Bandgap
- chromium monosilicide: 0 eV
- praseodymium chromite (PrCrO3): 3.2 eV
- cadmium chromium selenide: 1.3 eV
- chromium sulfide bromide (CrSBr): 1.5 eV
- heptachromium tricarbide: 0 eV
- Cs3Cu2I5: 3.8 eV
- cesium tribromocuprate(II) (CsCuBr3): 1.8 eV
- caesium magnesium chloride: 8.5 eV
- caesium antimony iodide (Cs3Sb2I9): 2.04 eV
- CsCa2Nb3O10: 3.65 eV